formula, source, formation enthalpy [kJ/mol]
CsCl (Pm-3m), measured, -443
"CaCl2 (Pnnm, 298 K)", measured, -795
"MgF2 (P42/mnm, 298 K)", measured, -1120
"AuSn (P63/mmc, at 273 K, by metal solution calorimetry)", measured, -30
"Ni2SiO4 (Pnma, 298 K)", measured, -1400
"NiO (Fm-3m, 298 K)", measured, -240
Ag2Te (P21/c), measured, -37
"YbPO4 (I41/amd, powder, 298 K)", measured, -1940
"Ba2Si (Pnma, powder)", measured, -107
"AgCN (R3m, 298 K)", measured, 146
"NaPrF4 (P-6, 298 K)", measured, -2290
TcO2 (P21/c), measured, -458
"Al2SiO5 (Pnnm, 298 K)", measured, -2590
"LiH2ClO (Cmcm, powder, 298.15 K)", measured, -712
Y4Al23Ni6 (C2/m), measured, -1670
"IrO2 (P42/mnm, 298 K)", measured, -243